Values from experiment

- C24H56BiI9N4 (P-1, absorption onset): optical gap (measured) 1.58 eV
- KCdCO3F (P-6m2, powder, UV-vis diffuse reflectance): optical gap (measured) 5.46 eV
- SnO2 (P42/mnm, nanostructure, diffuse reflectance): optical gap (measured) 3.49 eV
- BaCrO4 (Pnma, at an unstated temperature): optical gap (measured) 2.63 eV
- Bi2O3 (P-421c, from a Tauc plot for an indirect gap, at an unstated temperature, by diffuse reflectance, on a powder): optical gap (measured) 2.27 eV
- Fe2O3 (R-3c, roughly, at room temperature, from the reflectance spectrum, on a powder): optical gap (measured) 2.15 eV
- C18H10Cl2N2O2 (P21/c, film, UV-Vis absorption onset): optical gap (measured) 2.1 eV
- LiGaO2 (Pna21, lowest exciton for E parallel to b, along b): optical gap (measured) 6.07 eV
- WSe2 (P-6m2, film, 3 layers, photoluminescence): optical gap (measured) 1.46 eV
- ReSeS (P-1, exciton peak in optical absorption): optical gap (measured) 1.39 eV
- ScCuO2 (R-3m, 3-layer polytype, film, optical transmission): optical gap (measured) 3.7 eV
- WSe2 (P63/mmc, monolayer, photoluminescence): optical gap (measured) 1.65 eV
- La2Co2Se2O3 (I4/mmm, powder, absorption onset): optical gap (measured) 1.4 eV
- Al0.41In0.05Ga0.54N (P63mc, spectroscopic ellipsometry, in the basal plane, 295 K): optical gap (measured) 3.95 eV
- Cu2O (Pn-3m, film, optical transmittance): optical gap (measured) 2.19 eV
- WS2 (R3m, nanostructure, 1 layer, photoluminescence, 295 K): optical gap (measured) 1.98 eV
- TiO2 (I41/amd, film, spectroscopic ellipsometry): optical gap (measured) 3.28 eV
- Mo0.1W0.9S2 (P-6m2, 1 layer, reflectance contrast, 300 K): optical gap (measured) 1.94 eV
- K2PdBr4 (P4/mmm, optical absorption, 8 K): optical gap (measured) 1.82 eV
- Sn3N4 (Fd-3m, roughly, at room temperature, from the onset of absorption, on a nanocrystalline powder): optical gap (measured) 1.3 eV
- C3H7NO2S (P212121, powder, UV transmission in KBr pellet): optical gap (measured) 4.62 eV
- InHO2 (Pmn21, at an unstated temperature, by diffuse reflectance, on a powder): optical gap (measured) 3.7 eV
- Mo0.25W0.75S2 (P63/mmc, 1 layer, reflectance contrast at room temperature): optical gap (measured) 1.9 eV
- Cu2O (Pn-3m, film): optical gap (measured) 1.94 eV